Some typical values of the gap are 0 eV for EuNi2P4 and 0 eV for Nb2P5.